Table 4. Bandgap of some solids
Material	$E_g$ (eV)
Ba0.75Sr1.25ZnWO6	3.58
SrZnSiSe4	1.93
RbZn2BBr2O3	5.79
Cu5Zn8	0
MnZnTe2	2.0
ZnSe0.5Te0.5	2.3